Forbidden gap
- zirconium monoboride: 0 eV
- NiZr₂: 0 eV
- zirconium dodecaboride: 0 eV
- Zr₃Au: 0 eV